Cu2.07Zn1.06Ge0.86Si0.10Se4 is characterized by a gap of 1.36 eV. Another example is Cs2MgSn3Se8, with a gap of about 1.92 eV. Y4O4Se2.83 is a semiconductor with a gap of 1.28 eV. For silicon(IV) selenide (SiSe2), the gap is about 2.4 eV. For Ba2BiInSe5, the gap is about 1.4 eV. Cadmium(II) selenide is a semiconductor with a gap of around 1.74 eV.